The band gap of SrSn(PO₄)₂ (3.76 eV) is narrower than that of beryllium aluminate (BeAl₂O₄) (9.0 eV).

The accepted value for the band gap of thallium(III) oxide (Tl₂O₃) is about 1.4 eV.

Consider lanthanum oxybromide, which has a band gap of approximately 5.35 eV.

For dodecacalcium hepta-aluminate (Ca₁₂Al₁₄O₃₃), $E_g$ = 7.0 eV.

The valence and conduction bands of distrontium cuprate are separated by approximately 1.5 eV.